Measured properties

When YPO4 (I41/amd, as the absorption less the Stokes shift, from compiled spectroscopic data) is measured, the Eu2+ emission energy is 2.9 eV.